Li2EuGeS4's energy gap is about 2.54 eV.

What is the energy gap of GeS0.79Se0.21? It is 1.49 eV.